Measured properties

| formula | elastic constant C12 [GPa], measured |
|---|---|
| ZnFe2O4 (Fd-3m) | 140.8 |
| LiI (Fm-3m, 295 K) | 14.28 |
| Ti0.47V0.53 (Im-3m, 298 K) | 105.1 |
| Pt (Fm-3m, 300 K) | 245.8 |